Neodymium tin oxide (Eg = 3.5 eV) is a wide-gap material.

SrSnP is a metal (Eg = 0 eV).